Bandgap
- KYGeS4: 3.15 eV
- Tl2Ge2S5: 2.6 eV
- magnesium metagermanate: 5.68 eV
- SrGeOS2: 3.9 eV
- Li2HgGeSe4: 2.27 eV
- MnCu2GeSe4: 1.48 eV